Li2BaGeSe4 is a semiconductor whose band gap is approximately 2.4 eV. LiNb3O8 has a 3.71 eV band gap. For LiMn2O4, E_g = 1.2 eV. LaScO3 (E_g = 6.0 eV) is an insulator.